Laboratory data

YAl3 (P63/mmc, 773 K): Solubility limit of La in Ni3Sn-type YAl3 at 500 °C, given as the lowest Y fraction x of the Y-rich YxLa1-xAl3 solid solution (La replaces at most 16% of the Y; a miscibility gap lies beyond) by measurement -> value 0.84 Y fraction x of the rare-earth sites